Experimental results

According to lab measurements, SbIrC2O2F6 (P-4n2, 203 K) has a unit cell of a = 12.852 Å, c = 9.529 Å, 16.39 Å³ per atom.
In the laboratory, C12H12F8I2N2 (P21/c, 90 K) shows a unit cell of b = 6.314 Å.
In the laboratory, NaH8C5SNO3 (P-1, 296 K) shows a unit cell of 10.51 Å³ per atom.
According to lab measurements, Zr2Co0.248Ni0.752 (I4/mcm, 303 K) has a unit cell of a = 6.469 Å, c = 5.288 Å.
In the laboratory, C8H10MnN12 (P-1, 100 K) shows a unit cell of 10.41 Å³ per atom.
In the laboratory, MgSiO3 (P21/c, powder, 293 K) shows a unit cell of a = 9.604 Å, b = 8.81 Å, c = 5.175 Å.
According to lab measurements, La2FeCoO6 (R-3c, powder, rhombohedral perovskite, Fe/Co disordered, hexagonal setting, 300 K) has a unit cell of a = 5.494 Å, c = 13.234 Å.
According to lab measurements, ZrSiO4 (I41/amd) has a unit cell of a = 6.606 Å, c = 5.98 Å.
According to lab measurements, Al2CuIr (Cmme, powder) has a unit cell of b = 8.12 Å.
According to lab measurements, NaH2N (Fddd) has a unit cell of a = 8.949 Å, b = 10.456 Å, c = 8.061 Å.
According to lab measurements, LiAg (Pm-3m) has a unit cell of a = 3.168 Å, 15.90 Å³ per atom.
In the laboratory, RhP2 (P21/c, powder) shows a unit cell of a = 5.74 Å, b = 5.79 Å, c = 5.83 Å.